Another example is Sr2ZnGe2O7, with a bandgap of 4.31 eV. The bandgap in Tl2HgGeSe4 amounts to approximately 1.28 eV.